UPd₂In
Band gap: 0 eV

LiIn(IO₃)₄
Band gap: 4.27 eV